Yttrium orthotantalate (YTaO4) is an insulator. Its energy gap is approximately 5.1 eV. It takes approximately 4.75 eV to lift an electron across the energy gap of Sr5Ta4O15.